Ca2NiOsO6
Bandgap: 0.33 eV

U3Bi4Ni3
Bandgap: 0.1 eV

PrNi2B2C
Bandgap: 0 eV

CsNiI3
Bandgap: 1.47 eV